Gap
- Ti0.77Ge0.23O2: 3.03 eV
- PrFeO₃: 1.99 eV